GdMo6Se8 is a metallic conductor, and has no gap.

For Bi4MoWO12, the gap is 2.59 eV.

Ba2Mo15Se19 is a metallic conductor, and has no gap.

Ag2Mo3Te3O16 is a semiconductor whose gap is 2.85 eV.

SiMo3 is a metal (E_g = 0 eV).

ScMo6S8 is metallic, so its gap is 0 eV.

AlMo3 is metallic, so its gap is 0 eV.

What is the gap of YMo6S8? It has none, as it is a metal.

Trimolybdenum phosphide (Mo3P) is a metal, with no gap.

Mo3Pt is a metallic conductor, and has no gap.